AgNbO₃ is a semiconductor whose band gap is 2.8 eV.

WO₃ has a wider band gap (2.7 eV) than V₂PbO₆ (2.6 eV).

The conduction band of Ni0.5Zn0.5Fe2O4 lies 2.02 eV above its valence band.

Sr₃Ti₂O₇ is characterized by a band gap of 3.2 eV.

$E_g$(CoTiO₃) = 2.25 eV.